| Crystal | $E_g$ (eV) |
|---|---|
| BaLa4Ti4O15 | 3.85 |
| LaNiBN | 0 |
| LaS0.254Se0.746F | 2.28 |
| CsLaGeS4 | 3.6 |
| lanthanum triiodide (LaI3) | 3.3 |
| La5Ge3 | 0 |
| La2Au3Sn6 | 0 |
| lanthanum(III) selenide (La2Se3) | 2.3 |
| La3SnGa5O14 | 4.6 |
| lanthanum (La) | 0 |